{"formula": "LaAlO3 (R-3c, polycrystal): Activation energy of oxygen-ion conduction (hopping of the oxygen vacancies that compensate Ca) in LaAlO3 ceramic with 10% of La replaced by Ca, at 725-970 °C", "source": "measured", "value [kJ/mol]": 106}
{"formula": "Ta (Im-3m, polycrystal): Arrhenius activation energy for diffusion of trace Ba in polycrystalline bcc Ta (positive barrier, D = D0 exp(-E/RT), log10 D0 = -0.67 with D0 in cm2/s; the Ta-host data lie within 1700-3100 K)", "source": "measured", "value [kJ/mol]": 395}
{"formula": "AmO2 (Fm-3m, 1333 K): Oxygen potential (RT ln pO2, the partial molar Gibbs energy per mole of O2; a free energy, not an enthalpy) of oxygen-deficient AmO2-x with x = 0.019 O vacancies per formula unit, at 1333 K; negative means that taking up O2 to fill vacancies lowers the free energy", "source": "measured", "value [kJ/mol]": -19.83}
{"formula": "TiCdO3 (Pna21): Enthalpy of the transition of CdTiO3 from the ilmenite (R-3) to the orthorhombic perovskite (Pnma) form, H(perovskite) minus H(ilmenite), per mole of CdTiO3; positive means ilmenite lies lower (uncertainty 2.3 kJ/mol)", "source": "measured", "value [kJ/mol]": 8.2}
{"formula": "BN (P63mc, powder, 298.15 K): Standard enthalpy of formation from the elements of zinc-blende (cubic) BN at 298.15 K, uncertainty 2.2 kJ/mol; the same source gives -263.2 kJ/mol for wurtzite BN, so going from wurtzite to zinc blende lowers the enthalpy by about 3.6 kJ/mol", "source": "measured", "value [kJ/mol]": -266.8}